Some typical values of the forbidden gap are 2.7 eV for Sr₂ZnMoO₆ and 1.82 eV for Co(SbO₃)₂.